formula, source, elastic constant C44 [GPa]
"Tb (P63/mmc, 295 K)", measured, 22
CrSi2 (P6422), measured, 149
"Ti0.47V0.53 (Im-3m, 298 K)", measured, 41
CuZn (Pm-3m), measured, 82
YVO4 (I41/amd), measured, 48
MnAs (P63/mmc), measured, 37
"Ar (Fm-3m, 82 K)", measured, 1.2
Ag0.98Au0.02 (Fm-3m), measured, 47